Experimental results

Task: give the experimental result for Eu2ZnP2 (Cmc21, 200 K).
Answer: unit cell a = 4.178 Å, b = 15.925 Å, c = 7.301 Å, 24.29 Å³ per atom

Task: give the experimental result for MnCoSi (Pnma, powder).
Answer: unit cell b = 3.684 Å

Task: give the experimental result for Ge3Ru2 (Pbcn).
Answer: unit cell a = 11.436 Å, b = 9.24 Å, c = 5.718 Å, 15.11 Å³ per atom

Task: give the experimental result for K2Hg3Ge2S8 (Aea2, 293 K).
Answer: unit cell a = 19.082 Å, b = 9.551 Å, c = 8.287 Å, 25.17 Å³ per atom

Q: What unit cell has been measured for Ba3(CdSb2)2 (C2/m, 120 K)?
A: a = 17.835 Å, b = 4.867 Å, c = 7.684 Å.

Task: give the experimental result for Ho6Co2Ga (Immm).
Answer: unit cell a = 9.294 Å, b = 9.37 Å, c = 9.804 Å

Task: give the experimental result for CdIn2O4 (Fd-3m).
Answer: unit cell a = 9.166 Å, 13.75 Å³ per atom

Task: give the experimental result for C20H17N3O3 (P1, 293 K).
Answer: unit cell a = 5.707 Å, b = 8.886 Å, c = 9.503 Å

Q: What unit cell has been measured for Rb1.88N0.12H0.48TeCl6 (Fm-3m, 293 K)?
A: a = 10.25 Å.

Q: What unit cell has been measured for Ba2AlH7 (C2/c)?
A: 14.09 Å³ per atom.

Q: What unit cell has been measured for Sr2NiWO6 (I4/m)?
A: a = 5.557 Å, c = 7.913 Å, 12.22 Å³ per atom.

Q: What unit cell has been measured for Co2Ti0.2V0.8Sn (Fm-3m)?
A: a = 5.963 Å.

Q: What unit cell has been measured for Sr3TiMnO7 (I4/mmm, powder)?
A: a = 3.848 Å, c = 20.202 Å.

Task: give the experimental result for Cr1.8Y0.2AlC (P63/mmc).
Answer: unit cell a = 2.917 Å, c = 12.86 Å

Q: What unit cell has been measured for NdAlO3 (R-3c)?
A: a = 5.339 Å, c = 12.996 Å, 10.69 Å³ per atom.

Task: give the experimental result for FeH11C6N2Cl4 (P21/c, 293 K).
Answer: unit cell 13.72 Å³ per atom

Task: give the experimental result for YbRhSn (P-62m).
Answer: unit cell a = 7.532 Å, c = 3.665 Å

Q: What unit cell has been measured for NiP2H20N2O12F2 (P21/c, 293 K)?
A: 8.83 Å³ per atom.

Task: give the experimental result for Ba2ZnWO6 (Fm-3m).
Answer: unit cell a = 8.122 Å

Q: What unit cell has been measured for H9C3NClO (P212121, 150 K)?
A: a = 7.141 Å, b = 8.719 Å, c = 16.895 Å, 8.77 Å³ per atom.

Q: What unit cell has been measured for Na3CoPCO7 (P21/m, 300 K)?
A: 11.65 Å³ per atom.

Q: What unit cell has been measured for Fe7SiO10 (P21/m)?
A: 10.59 Å³ per atom.

Q: What unit cell has been measured for RhPb (P6/mmm)?
A: a = 5.678 Å, c = 4.428 Å, 20.61 Å³ per atom.

Q: What unit cell has been measured for V2Te2O7F2 (P-1, 293 K)?
A: 13.18 Å³ per atom.